What is the band gap of SrSiN2? It is about 4.2 eV. Another example is iron thiosilicate, with a band gap of about 1.54 eV.